Table 3. Bandgap of some solids
Material	Eg (eV)
Bi₂TeSe₂	0.25
Cd₅Te₄Se	1.43